CdSb possesses a band gap of approximately 0.45 eV. The band gap is 2.21 eV in Cd4P2Cl3, against 2.2 eV in AgCdAsS3. CdLa2S4 possesses a band gap of 2.6 eV. CaCd2P2's band gap is 1.58 eV. SrCdSnSe4 exhibits a band gap of around 1.54 eV. How wide is the band gap in AgCd2GaSe4? It's 1.7 eV. How wide is the band gap in Cu2CdSnS4? It's 1.38 eV. Cd2P3I (E_g = 1.74 eV) is a semiconductor. For Tl4CdI6, E_g = 2.8 eV.